The conduction band of Gd2CuO4 lies 1.41 eV above its valence band.

The bandgap in Eu2O3 amounts to around 4.3 eV.

Ti0.77Ge0.23O2 has a bandgap of 3.03 eV.

Ti0.99Cu0.01O2 has a bandgap of approximately 3.08 eV.

CaSnO3 is a wide-gap material whose bandgap is 4.4 eV.

The conduction band of LiInO2 lies 4.0 eV above its valence band.

SrCaTa2(NO2)2 is a semiconductor whose bandgap is 2.35 eV.

The bandgap of ZnS0.7O0.3 is 3.1 eV.

CaGdAlO4 has a wider bandgap (4.5 eV) than ZnCaOS (3.7 eV).